Li2CoSn3S8 is characterized by an energy gap of around 1.36 eV. ScV6Sn6 is a metal (Eg = 0 eV).